The bandgap is 3.0 eV in K4GeP4S12, against 1.9 eV in Ga0.51In0.49P. SiP2 has a bandgap of about 2.0 eV. It takes approximately 1.6 eV to lift an electron across the bandgap of BaGe7P12. The conduction band of Rb4GeP4S12 lies around 3.0 eV above its valence band. MoP2 is a metal, with no bandgap. How wide is the bandgap in Ca2CdP2? It's about 1.98 eV. For CoP2, E_g = 0.34 eV. What is the bandgap of RbPAuSe3? It is 1.95 eV. For UFe4P12, the bandgap is about 0.05 eV.